LiVO3 is known to have a bandgap of 3.1 eV.

What is the bandgap of LuRhO3? It is about 2.2 eV.

The accepted value for the bandgap of BaNb2O6 is approximately 3.77 eV.

It takes 1.97 eV to lift an electron across the bandgap of BaPd(IO3)4.